Ba1.764H2.529I has a 3.1 eV bandgap.

The conduction band of Ba2Cr4GeSe10 lies 0.64 eV above its valence band.

The conduction band of BaNb2O6 lies approximately 3.77 eV above its valence band.

The bandgap of BaTa2V2O11 is 2.36 eV.